Laboratory data

composition, source, unit cell
Na2CoH4(SeO5)2 (P-1), experimental, "a = 5.929 Å, b = 7.208 Å, c = 5.551 Å"
"C10H2I2O2S2 (P21/c, 93.1 K)", experimental, "a = 4.168 Å, b = 6.676 Å"
"YH2 (Fm-3m, 295 K)", experimental, a = 5.201 Å
ErZnPO (R-3m), experimental, c = 30.15 Å
"LaNi2Ge2 (I4/mmm, powder, ThCr2Si2-type body-centred tetragonal, 300 K)", experimental, "a = 4.186 Å, c = 9.904 Å"
CaLaGaO4 (Pna21), experimental, "a = 11.808 Å, b = 5.353 Å, c = 6.86 Å, 15.49 Å³ per atom"
"Tm2RuIn (P4/mmm, polycrystal)", experimental, "a = 3.426 Å, c = 7.402 Å"
"C18H19Cl2FeN6O3S2 (Cc, 100 K)", experimental, "a = 8.924 Å, b = 22.248 Å, c = 11.251 Å"
"LiGaSe2 (I-42d, 296 K)", experimental, "a = 5.863 Å, c = 10.732 Å"
Al2O3 (Pna21), experimental, "a = 4.844 Å, b = 8.33 Å, c = 8.955 Å, 9.03 Å³ per atom"
"ZnCON5H3 (Pbcm, 293 K)", experimental, "a = 6.345 Å, b = 10.43 Å, c = 6.621 Å, 9.96 Å³ per atom"
"Fe2SiO4 (Pnma, 296 K)", experimental, "a = 10.39 Å, b = 6.055 Å, c = 4.798 Å, 10.78 Å³ per atom"
Ca4Bi6O13 (Amm2), experimental, a = 7.206 Å
"C8H6S (P21, 300 K)", experimental, 10.77 Å³ per atom
"C6H7O3 (P-1, 173 K)", experimental, 8.82 Å³ per atom
LiIO3 (P42/n), experimental, "a = 9.733 Å, c = 6.157 Å, 14.58 Å³ per atom"
"Gd3Ru2In4 (P-6, powder)", experimental, "a = 7.983 Å, c = 3.752 Å"
"LuFe4Cu3O12 (Im-3, 300 K)", experimental, "a = 7.303 Å, 9.74 Å³ per atom"
Yb2Te5O13 (P-1), experimental, 15.00 Å³ per atom
Li8SnO6 (R-3), experimental, "a = 5.464 Å, c = 15.267 Å, 8.77 Å³ per atom"
Ba5Cu4ClF17 (P-62m), experimental, "a = 10.731 Å, c = 12.803 Å, 15.76 Å³ per atom"
TiPdSi (Pnma), experimental, "a = 6.324 Å, b = 3.779 Å, c = 7.394 Å"
"Nb2O5 (Pbam, powder, orthorhombic T-phase)", experimental, "a = 6.144 Å, b = 29.194 Å, c = 3.94 Å"
"FeTeO3F (P21/c, 293 K)", experimental, 13.11 Å³ per atom